NbSe3 has a band gap of 0 eV. It is a metal.

Fe0.17ZrSe2 possesses a band gap of approximately 0.43 eV.